As measured, Ag3AsS3 (R3c, at 632.8 nm, along c) is found to have a refractive index of 2.7.
As measured, MnCO3 (R-3c, at 589 nm, in the basal plane) is found to have a refractive index of 1.8.
TlClO4 (Pnma, powder, at 589 nm, middle principal value) was studied experimentally, and its refractive index equals 1.6.
PrScO3 (Pnma, film, at 400 nm) was studied experimentally, and its refractive index equals 2.2.